Values from experiment

formula	unit cell (experimental)
EuSe (Fm-3m, powder)	a = 6.196 Å
BaFe1.92Ni0.08As2 (I4/mmm, doped, tetragonal 122 phase)	a = 3.961 Å
LaOF (P4/nmm, powder, 298 K)	a = 4.08 Å, c = 5.798 Å
Ti3Si0.33Al0.67C2 (P63/mmc)	a = 3.074 Å, c = 18.15 Å
LaCrSb3 (Pbcm, orthorhombic Pbcm)	b = 6.16 Å, c = 6.07 Å
BiVO4 (C2/c, monoclinic scheelite, C2/c setting)	a = 7.258 Å, b = 11.706 Å, c = 5.084 Å
C4H15O12N9 (P-1, 173 K)	8.87 Å³ per atom
ThSn3 (Pm-3m)	a = 4.721 Å, 26.31 Å³ per atom
Ba2ZnTeO6 (R-3m, 12-layer polytype, powder, 295 K)	a = 5.824 Å, c = 28.692 Å
Zn(InS2)2 (P-3m1)	a = 3.85 Å, c = 24.68 Å
BaGd2CoO5 (Immm)	a = 3.77 Å, b = 5.86 Å, c = 11.62 Å, 14.26 Å³ per atom
Ca2GePd3 (R-3m)	a = 5.619 Å, c = 12.167 Å
NdS (Fm-3m)	a = 5.701 Å, 23.16 Å³ per atom
Ag2Se (P212121)	a = 4.333 Å, b = 7.062 Å, c = 7.764 Å, 19.80 Å³ per atom
AsS (P21/c, 293 K)	24.90 Å³ per atom
Ce3F2Se2TaO4 (Pnma, orthorhombic La3F2Se2NbO4 type, Pnma setting, 293 K)	a = 11.274 Å, b = 3.974 Å, c = 17.982 Å
Ho2Pd2Pb (P4/mbm)	a = 7.738 Å, c = 3.635 Å, 21.76 Å³ per atom
Sr2GdSbO6 (P21/c, powder, 295 K)	b = 5.894 Å
BiSeI (Pnma)	a = 8.707 Å, b = 4.22 Å, c = 10.584 Å
Gd2Ni7 (R-3m)	a = 4.96 Å, c = 36.14 Å, 14.26 Å³ per atom
Sm2Mn3Cu9P7 (P-6, 173 K)	a = 9.636 Å, c = 3.819 Å, 14.62 Å³ per atom
C4H15B11Br6Si (P-1, 150 K)	a = 7.628 Å, b = 10.69 Å, c = 12.864 Å
CrH6C6S2N4 (P212121, 295 K)	a = 9.09 Å, b = 9.167 Å, c = 12.689 Å, 13.91 Å³ per atom
ErTiSi (P4/nmm, powder)	c = 7.48 Å